The band gap in ZnDy2S4 amounts to about 3.1 eV.

E_g(Dy4GaSbS9) = 2.58 eV.

For DyNiSb, the band gap is around 0.13 eV.

E_g(DyCrO3) = 3.28 eV.